Experimental results

[experimental] YMnO3 (P63cm, roughly, at 7 K, by inelastic neutron scattering, on a single crystal): highest magnon energy = 16 meV